For BMo₂, the band gap is zero. Another example is Ag₂Mo₂O₇, with a band gap of 2.63 eV. RhMo is metallic, so its band gap is 0 eV. Tc₃Mo is a metal (Eg = 0 eV).